Values from experiment

- Ti5FeSb2 (I4/mcm): unit cell (experimental) a = 10.442 Å, c = 5.213 Å, 17.76 Å³ per atom
- Zr2Al0.6Sn0.4C (P63/mmc): unit cell (experimental) a = 3.338 Å, c = 14.576 Å
- Mg(BiO3)2 (P42/mnm, powder): unit cell (experimental) a = 4.826 Å, c = 9.719 Å
- CdO (Fm-3m, rock salt): unit cell (experimental) a = 4.695 Å
- Co2SiO4 (Pnma): unit cell (experimental) a = 10.296 Å, b = 5.998 Å, c = 4.781 Å, 10.54 Å³ per atom
- Rb2UPd3Se6 (Fmmm, 100 K): unit cell (experimental) a = 10.053 Å, b = 14.843 Å, c = 17.413 Å, 27.06 Å³ per atom
- SmCd (Pm-3m): unit cell (experimental) a = 3.8 Å, 27.44 Å³ per atom
- SnH16Se3N7 (P-1, 293 K): unit cell (experimental) 11.04 Å³ per atom
- Hg (R-3m): unit cell (experimental) a = 3.458 Å, c = 6.684 Å
- H5C2Cl (P21/c, 120 K): unit cell (experimental) 11.05 Å³ per atom
- Be3P4H20C4N2O12 (C2/c, 293 K): unit cell (experimental) 9.60 Å³ per atom
- Nb2CrSe4 (C2/m): unit cell (experimental) 19.17 Å³ per atom
- GeH4 (P212121, powder, 5 K): unit cell (experimental) c = 8.159 Å
- LuSmV2O8 (I41/amd): unit cell (experimental) a = 7.147 Å, c = 6.314 Å
- CaMn2Bi2 (P-3m1, trigonal La2O3-type, 296 K): unit cell (experimental) a = 4.629 Å, c = 7.628 Å
- C5H10Cl3MoO2 (P-1, 100 K): unit cell (experimental) 12.16 Å³ per atom
- C2H5O2N (P21/c, 323 K): unit cell (experimental) 7.75 Å³ per atom
- LiAl(SiO3)2 (C2/c, powder, 295 K): unit cell (experimental) a = 9.466 Å, b = 8.394 Å, c = 5.22 Å
- Eu0.97Ru4P12 (Im-3, 100 K): unit cell (experimental) a = 8.042 Å
- MnP4 (P-1): unit cell (experimental) a = 5.861 Å, b = 5.104 Å, c = 5.836 Å
- BaZnPF (P4/nmm, powder): unit cell (experimental) c = 9.457 Å
- LiAlSi2O6 (C2/c, 293 K): unit cell (experimental) 9.71 Å³ per atom
- Sm4RhMg (F-43m): unit cell (experimental) a = 13.921 Å
- Ba3Ta2Zn0.667Cd0.333O9 (P-3m1): unit cell (experimental) a = 5.804 Å, c = 7.111 Å